Nd4InSbS9
Forbidden gap: 2.12 eV

NdGaO3
Forbidden gap: 3.8 eV

NdCrO3
Forbidden gap: 3.1 eV

Nd2Se3
Forbidden gap: 1.6 eV

Ne
Forbidden gap: 21.58 eV

Y3Ni
Forbidden gap: 0 eV

FeNi2Se4
Forbidden gap: 0 eV

Ni3P
Forbidden gap: 0 eV

Li0.062Ni0.938O
Forbidden gap: 3.89 eV

NiPSe3
Forbidden gap: 1.2 eV